Barium iridate (BaIrO3) is a narrow-gap material with a band gap of 0.15 eV.

Barium chromate (BaCrO4) possesses a band gap of about 2.63 eV.

It takes 3.27 eV to lift an electron across the band gap of Ba3Sc2Cu2S2O5.

Ba2SnS3F2 ($E_g$ = 3.21 eV) is a wide-gap material.